Band-gap energy
- Ce₃In: 0 eV
- Ce₃Al₁₁: 0 eV
- cerium orthoniobate (CeNbO₄): 3.25 eV
- CeRuSiH: 0 eV